The bandgap in magnesium heptaboride amounts to 1.9 eV. ErIr4B4 is a metal, with no bandgap. The bandgap of tungsten monoboride (WB) is 0 eV, as it is metallic. YAB has a 7.5 eV bandgap.